Another example is Sr2TaInO6, with a bandgap of 3.84 eV.

The conduction band of tantalum nickel sulfide lies 0.27 eV above its valence band.

Tantalum diboride (TaB2) is a metal, with no bandgap.

The bandgap of Ta7Fe3B8 is 0 eV, as it is metallic.